Mn2O3 is a narrow-gap material. Its gap is 0.45 eV.

SrAl2O4 (Eg = 6.5 eV) is an insulator.

ScV0.5P0.5O4 has a gap of 3.46 eV.

The gap is 3.87 eV in LiNb0.94Ta0.06O3, against 2.0 eV in BiOBr0.875I0.125.

Nd2SO2 is known to have a gap of 4.28 eV.

BaO is known to have a gap of 4.0 eV.

Gd3Ga5O12 possesses a gap of approximately 5.7 eV.

For ZnTa2O6, the gap is about 4.36 eV.

Rb1.54Cu0.77Ti7.23O16 is a semiconductor with a gap of 2.35 eV.